Magnesium nickel hydride (Mg2NiH4) has a 1.68 eV band gap. FeNi2Se4 has a band gap of 0 eV. It is a metal.